[measured] C16H8S3 (P212121, 173 K): unit cell = a = 3.883 Å, b = 7.594 Å, c = 41.63 Å, 11.37 Å³ per atom
[measured] Au0.5Pd0.5Sn (P63/mmc): unit cell = a = 4.158 Å, c = 5.571 Å
[measured] LiZnP (F-43m, powder): unit cell = a = 5.756 Å
[measured] ReH6CN3O4 (P-1, 100 K): unit cell = 10.30 Å³ per atom
[measured] Ca3Si3H2O10 (P-1): unit cell = 11.67 Å³ per atom
[measured] Cr5B3 (I4/mcm): unit cell = a = 5.37 Å, c = 10.188 Å, 9.18 Å³ per atom
[measured] SrHoCuSe3 (Pnma, powder): unit cell = a = 10.534 Å
[measured] Tb3Si2S8I (C2/c): unit cell = 22.37 Å³ per atom